Experiment gives TlBiS2 (R-3m) a unit cell of c = 21.872 Å.